Values from experiment

URhGa (P-62m, from the heat capacity, on a single crystal) by measurement -> Curie temperature 41 K
InPtSm (P-62m, by magnetisation and resistivity) by measurement -> Curie temperature 25 K
MnV2O4 (Fd-3m, roughly, by SQUID magnetometry, on a polycrystal) by measurement -> Curie temperature 58 K
CrPt3 (Pm-3m) by measurement -> Curie temperature 494 K
CeNi4Mn (F-43m, roughly, of the Mn moments, by magnetisation measurements, for Mn) by measurement -> Curie temperature 140 K
TbTiGe (I4/mmm, of the Tb moments, by magnetisation and specific heat measurements, for Tb) by measurement -> Curie temperature 300 K
Cu3Sb4U3 (I-43d) by measurement -> Curie temperature 88 K
VAu4 (I4/m) by measurement -> Curie temperature 57 K
SmRh6Ge4 (P-6m2, from the magnetic susceptibility, on a single crystal) by measurement -> Curie temperature 1.65 K
UMnSe3 (Cmcm) by measurement -> Curie temperature 62 K
UNi2 (P63/mmc, of the U moments, by polarised neutron diffraction, for U) by measurement -> Curie temperature 21 K